How wide is the band gap in lead selenate? It's approximately 4.3 eV. CsPbPSe4 is characterized by a band gap of 2.08 eV.